With a band gap of 3.22 eV, ZnMoO4 is a wide-gap material.

Mo0.8Rh0.2 is a metallic conductor, and has no band gap.

NaAl(MoO4)2 has a band gap of about 4.5 eV.

The band gap of AlMo3 is 0 eV, as it is metallic.

MoH2Te2O8 has a 3.39 eV band gap.

Mo6S8 has a band gap of 0 eV. It is a metal.

The conduction band of MoWS4 lies 1.4 eV above its valence band.

For SiMo3, the band gap is zero.

RhMo has no band gap: it is a metal.

Consider Mo0.91W0.09Te2, which has a band gap of about 0.98 eV.